La2Sb
Band gap: 0 eV

FeSb2Te
Band gap: 0.27 eV

Ga0.6In0.4Sb
Band gap: 0.4 eV

UPdSb
Band gap: 0 eV

CeSbSe2O
Band gap: 0.6 eV

Cs3Sb0.26Bi1.74Cl9
Band gap: 2.95 eV

Rb7Sb3Cl16
Band gap: 3.27 eV

Sr2Sb2S3O2
Band gap: 2.44 eV

Na2CuSbS3
Band gap: 1.8 eV

indium monoantimonide (InSb)
Band gap: 0.17 eV